For Ag₂Ta₄O₁₁, E_g = 3.9 eV. GeTa₃ is a metallic conductor, and has no bandgap.